Band gap
- Ba₃Sc₂Cu₂S₂O₅: 3.27 eV
- scandium niobate: 4.8 eV